| Crystal | Eg (eV) |
|---|---|
| Cu2.06Zn1.02Ge0.57Si0.41Se4 | 1.54 |
| Cu2CdGeS4 | 2.05 |
| CuCrO2 | 3.2 |
| Cs3Cu2I5 | 3.8 |
| Rb2Gd4Cu4S9 | 1.94 |
| Cu2BaSiSe4 | 2.62 |
| Cu2ZnSnS0.92Se3.08 | 1.19 |
| YbAgCu4 | 0 |
| UCu2Si2 | 0 |
| Ag3CuS2 | 1.05 |